GdHTe (P-6m2) | experimental | unit cell c = 4.205 Å